formula	unit cell (measured)
CuAl2O4 (Fd-3m)	a = 8.079 Å
ZrMn6Ge5.2Ga0.8 (P6/mmm)	a = 5.149 Å, c = 8.153 Å
SrB2S4 (R-3)	a = 8.605 Å, c = 21.542 Å, 21.93 Å³ per atom
Br (Cmce, 250 K)	a = 6.726 Å, b = 4.645 Å, c = 8.702 Å, 33.99 Å³ per atom
KGdP4O12 (C2/c)	13.38 Å³ per atom
HoBi2IO4 (P4/mmm)	a = 3.897 Å, c = 9.559 Å, 18.15 Å³ per atom
K2Cu5H8Cl8O6 (P21/c)	15.51 Å³ per atom
Ho2Cu2O5 (Pna21)	a = 10.81 Å, b = 3.496 Å, c = 12.473 Å, 13.09 Å³ per atom
CaCu2Si2 (I4/mmm)	a = 4.04 Å, c = 10 Å, 16.32 Å³ per atom
Ca3TaGa3Si2O14 (P321, 293 K)	a = 8.108 Å, c = 4.985 Å
NaC5ON6H5 (P21/c, 100 K)	10.43 Å³ per atom
GdI2 (P63/mmc, powder)	a = 4.077 Å, c = 15.041 Å
EuZn2P2 (P-3m1, powder)	c = 7.01 Å
Ni (Fm-3m, powder)	a = 3.525 Å
Ba3Sc1.5In0.5Cu2S2O5 (I4/mmm)	a = 4.158 Å
LaTiO3 (Pnma, polycrystal)	a = 5.612 Å
CaGa2Ni (Cmcm, powder, 293 K)	a = 4.058 Å, b = 10.364 Å, c = 6.959 Å
KH12RhC4S2Cl4O2 (P212121, 290 K)	a = 8.362 Å, b = 9.502 Å, c = 16.999 Å, 12.99 Å³ per atom
PrMg2Cu9 (P63/mmc, powder, hexagonal, ordered CeNi3-derived, 300 K)	a = 5.04 Å, c = 16.26 Å
V15Pd (Im-3m)	a = 3.026 Å
SiP2 (Pbam)	a = 10.08 Å, b = 13.98 Å, c = 3.436 Å
CeSb0.836Bi0.164Te (P4/nmm, 298 K)	a = 4.374 Å, c = 9.471 Å
LaPrCr2O6 (Pnma)	a = 5.472 Å, b = 7.726 Å, c = 5.474 Å
InP (F-43m)	a = 5.85 Å, 25.03 Å³ per atom
Gd3ReO7 (Cmcm)	a = 10.593 Å, b = 7.396 Å, c = 7.453 Å, 13.27 Å³ per atom
KOs2O6 (Fd-3m, beta-pyrochlore)	a = 10.09 Å
CeAu3Al7 (R-3c, 295 K)	a = 8.105 Å
HoTl (Pm-3m)	a = 3.72 Å, 25.74 Å³ per atom
Cs2TeCl6 (Fm-3m)	a = 10.445 Å
Tm2NiAl4Ge2 (I4/mmm, polycrystal)	a = 4.1 Å
Ca0.91Y0.09F2.09 (Fm-3m, 293 K)	a = 5.482 Å
ZrH14C2N8F6 (P21/c, 283 K)	9.34 Å³ per atom